The bandgap is 0 eV for MnBi, 0.2 eV for PbBi2Te4, 3.71 eV for BaBiClO2 and 0.2 eV for PbBi4Te7.